Experimental results

[experimental] SrFeO3 (Pm-3m, polycrystal, 5 K): Mean 57Fe magnetic hyperfine field at 5 K on the low-moment (Fe5+-like, 48% of Fe) site when half the Fe in SrFeO3 is replaced by Mn and Fe disproportionates; undoped SrFeO3 has one site with 327 kOe: value = 279 kOe
[experimental] Ga2FeS4 (P-3m1, powder, 4.2 K): Magnitude of the magnetic hyperfine field at the 57Fe nuclei of FeGa2S4 at 4.2 K, a sign of frozen local moments on Fe2+ (it would be zero without them); it is a field, not the moment itself: value = 130 kOe